For NaInSnS4, the band gap is 2.4 eV. How wide is the band gap in Sn3Se5S? It's approximately 1.41 eV. Ga2SnTa5 is a metal (Eg = 0 eV). The band gap in AgInSnSe4 amounts to approximately 0.94 eV.